Reported measurements

compound & method & Young's modulus [GPa] \\
\hline
TiN (Fm-3m) & experiment & 469 \\
Gd (P63/mmc, polycrystal, 300 K) & experiment & 55.6 \\
LiCoO2 (R-3m) & experiment & 198 \\
ZrCoSb (F-43m) & experiment & 201 \\
Pt4.956Rh1.044 (Fm-3m) & experiment & 191.7 \\
ZnSe (F-43m, polycrystal) & experiment & 75.4 \\
ZrB2 (P6/mmm, 300 K) & experiment & 526 \\